Ti0.75Zr0.25
Band gap: 0 eV

Ca₃Ti₂O₇
Band gap: 3.94 eV

cesium hexaiodotitanate (Cs₂TiI₆)
Band gap: 1.02 eV

titanium disilicide
Band gap: 0 eV

Ti0.995V0.005O2
Band gap: 3.21 eV

Ti₆Sn₅
Band gap: 0 eV

Cs₂TiBr₂I₄
Band gap: 1.04 eV

strontium orthotitanate (Sr₂TiO₄)
Band gap: 3.52 eV

Sr0.95Ti0.95Cu0.05O3
Band gap: 3.27 eV

Ca2.5Sr0.5Ti2O7
Band gap: 3.9 eV